Measured properties

formula	saturation moment per atom (experimental) [μB]
Ni0.908Cr0.092 (Fm-3m, 5 K)	0.13
LuFe5.8Ga6.2 (I4/mmm)	0.82
CrNiAs (P-62m, powder, 4.2 K)	0.37
MnFe2Si (Fm-3m, 2 K)	0.46
Fe2N0.91 (P6322, powder, hexagonal epsilon, 80 K)	0.54
MnSnCoNi (F-43m, 5 K)	1.2
Tb2InPd2 (P4/mbm, 2 K)	3.8
CrBr3 (R-3)	0.77
Y2Fe17N3.1 (R-3m, 10 K)	1.7
Mn1.8Fe1.2Sn (P63/mmc, 5 K)	1.1
Sc0.9Nb0.1Fe2 (P63/mmc, 4 K)	0.81
Tb2Co12As7 (P63/m, powder, 1.8 K)	0.88
NiMn2Sn (Fm-3m, 3 K)	0.7
Co2HfSn (Fm-3m)	0.39
Co2FeGe (Fm-3m, full-Heusler)	1.4
EuPtGe3 (I4mm, BaNiSn3-type tetragonal, 1.85 K)	1.3
DyRh6Ge4 (P-6m2)	0.85
Co0.5Zn0.5Fe2O4 (Fd-3m, 4 K)	0.83
Er2Mn2O7 (Fd-3m, polycrystal, 2 K)	1.7
MnFe2Si (Fm-3m)	0.65
UCoGe (Pnma, orthorhombic TiNiSi type)	0.02
EuZnGe (P63/mmc, hexagonal ZrBeSi-type, 1.8 K)	2.3
EuAl2.72Ga1.28 (I4/mmm, 1.8 K)	1.4
LaCrSb3 (Pbcm, orthorhombic Pbcm, 2 K)	0.32
CeTe1.85 (P4/nmm, along c, 2 K)	0.37
Co2MnAl (Fm-3m)	1
YCo3CuB (P6/mmm, 4.2 K)	0.16
Fe0.329Co0.667Al0.004 (Im-3m, 5 K)	2.2
YFe2 (Fd-3m)	0.93
Cu2SeO4 (P213, 2 K)	0.14
NpFe2 (Fd-3m, polycrystal)	1.1
Sm2MnNiO6 (P21/c, polycrystal, 5 K)	0.52